Gap
- Nb₃Br₈: 0.37 eV
- Cu3NbS3.4Se0.6: 2.44 eV
- Pb₂NbO₂(SeO₃)₂Cl: 3.67 eV
- NbI₅: 1.0 eV
- NbO₂: 0.88 eV
- Ba₅Nb₄O₁₅: 3.8 eV